Values from experiment

formula & method & Debye temperature [K] \\
\hline
CuFe2Ge2 (Pmma, ceramic, orthorhombic Pmma, calorimetric) & experiment & 385 \\
RbCl (Fm-3m, elastic) & experiment & 169 \\
RuSb (Pnma, calorimetric) & experiment & 212 \\
Ti0.1867Hf0.1867Ta0.1867Nb0.44 (Im-3m, calorimetric) & experiment & 206 \\
Ti2AlN (P63/mmc, polycrystal, elastic) & experiment & 730 \\
Si (Fd-3m) & experiment & 645 \\
SmSbTe (P4/nmm, tetragonal PbFCl-type (ZrSiS family), calorimetric) & experiment & 232 \\
LaNi9Si4 (I4/mcm, tetragonal ordered variant of NaZn13 type, calorimetric) & experiment & 400 \\
CuO (C2/c, calorimetric) & experiment & 390 \\
BaCo1.86Ir0.14As2 (I4/mmm, calorimetric) & experiment & 290 \\
Cr2AlC (P63/mmc, polycrystal, elastic) & experiment & 644 \\
Pd (Fm-3m) & experiment & 271 \\
BaY2NiO5 (Immm, calorimetric) & experiment & 390 \\
ZnAg (Pm-3m, from the low-temperature heat capacity, on a polycrystal) & experiment & 217 \\
FeGa3 (P42/mnm, calorimetric) & experiment & 382 \\
NaAg2 (Fd-3m, polycrystal, calorimetric) & experiment & 233 \\
ScPRh (P-62m, polycrystal, calorimetric) & experiment & 287 \\